The band gap in Bi2OS2 amounts to 0.99 eV.

It takes 3.3 eV to lift an electron across the band gap of BPS4.